Laboratory data

formula & method & unit cell \\
\hline
NaErCl4 (P2/c) & experiment & a = 6.32 Å, b = 7.6 Å, c = 6.74 Å \\
Ba2CoWO6 (Fm-3m) & experiment & a = 8.11 Å, 13.3 Å³ per atom \\
Ce6Mg23P (Fm-3m, 298 K) & experiment & a = 14.55 Å, 25.7 Å³ per atom \\
Gd2Se2O (Pnma, 153 K) & experiment & a = 16.05 Å, b = 3.94 Å, c = 7.03 Å, 22.2 Å³ per atom \\
Ba8Re2W3O24 (R-3m) & experiment & a = 5.81 Å, c = 55.52 Å, 14.6 Å³ per atom \\
SrBe3O4 (P-62c) & experiment & a = 4.6 Å, c = 8.93 Å, 10.2 Å³ per atom \\
UB2O6 (C2/c) & experiment & 12.9 Å³ per atom \\
FeMnP0.75Si0.25 (P-62m, hexagonal Fe2P-type, 300 K) & experiment & a = 5.97 Å, c = 3.49 Å \\
C (P63/mmc, polycrystal) & experiment & a = 2.52 Å, c = 4.18 Å \\
C6H4Cl5Mo2Se4 (R-3, 100 K) & experiment & a = 16.94 Å, c = 14.1 Å, 18.5 Å³ per atom \\
TaCoB (P-62m, powder) & experiment & a = 5.93 Å, c = 3.25 Å \\
Te4Pt3 (R-3m) & experiment & a = 3.99 Å, c = 35.39 Å, 23.2 Å³ per atom \\
Zr0.95Ce0.05SiO4 (I41/amd) & experiment & a = 6.63 Å, c = 6.01 Å \\
CrGa2Sb2 (Iba2, powder, orthorhombic Iba2) & experiment & a = 11.77 Å, b = 5.96 Å, c = 5.9 Å \\
ZrCoH3 (Cmcm, powder, 298 K) & experiment & a = 3.53 Å, b = 10.46 Å, c = 4.34 Å \\
DyMnPO (P4/nmm) & experiment & a = 3.9 Å, c = 8.47 Å \\
GaAs (F-43m, doped, zincblende, 300 K) & experiment & a = 5.64 Å \\
VSn2 (Fddd) & experiment & a = 5.49 Å, b = 9.49 Å, c = 18.67 Å, 20.2 Å³ per atom \\
H5AuC5NClO (P-1, 150 K) & experiment & 12.8 Å³ per atom \\
NaMgF3 (Pnma) & experiment & a = 5.49 Å, b = 7.67 Å, c = 5.37 Å, 11.3 Å³ per atom \\
C11H8N2 (P-1, 296 K) & experiment & 10.8 Å³ per atom \\
Ca0.26Sr0.74Co1.92As2 (I4/mmm) & experiment & a = 3.95 Å, c = 11.57 Å \\
PrH8C6SNO9 (P21/c, 294 K) & experiment & 11.2 Å³ per atom \\
Cs4Co3F10 (Cmce, 293 K) & experiment & a = 6.21 Å, b = 14.51 Å, c = 13.89 Å, 18.4 Å³ per atom \\